Take the band gap of PbTe0.45Se0.35S0.2 to be 0.34 eV.

For La2Te3, the band gap is 1.4 eV.

It takes 0.6 eV to lift an electron across the band gap of Te2Br.

For CsZnDyTe3, E_g = 2.12 eV.

Sc6FeTe2 is a metallic conductor, and has no band gap.

The conduction band of Ba5In4Te4S7 lies approximately 2.13 eV above its valence band.

The valence and conduction bands of CuIn5Te8 are separated by 0.94 eV.

For Li2TiTeO6, E_g = 3.67 eV.

Bi0.3Sb1.7Te3 has a 0.2 eV band gap.

UAsTe has no band gap: it is a metal.